Take the band gap of Sr2InO3CuS to be about 2.29 eV. What is the band gap of lead hexaferrite (PbFe12O19)? It is 2.3 eV.